Reported measurements

- SrFeO3 (Pm-3m): Ba fraction x (approximate) in cubic Sr1-xBaxFeO3 at which the helical spin order changes from G-type (Sr-rich side) to A-type (Ba-rich side): value (measured) 0.85 Ba fraction x on the Sr site